Ir₆In₃₂S₂₁
Band gap: 1.48 eV

Y₂InSbO₇
Band gap: 2.62 eV

Ca₅In₂Sb₆
Band gap: 0.64 eV

InHg
Band gap: 0 eV